Some typical values of the gap are 2.2 eV for CsSmGeSe4 and 2.16 eV for Sr2ZnCu2(SeO)2.